RhBi₂ has no bandgap: it is a metal.

B₄Rh₄Tm has a bandgap of 0 eV. It is a metal.

CeRhSi₃ has no bandgap: it is a metal.

RhSc is metallic, so its bandgap is 0 eV.

La₄Re₆O₁₉ is a metal (Eg = 0 eV).

Re₂₄Sc₅ has a bandgap of 0 eV. It is a metal.

Re₃Si₅Y₂ has a bandgap of 0 eV. It is a metal.

ReO₃ has no bandgap: it is a metal.

The bandgap of Re₂Zr is 0 eV, as it is metallic.

For Re, the bandgap is zero.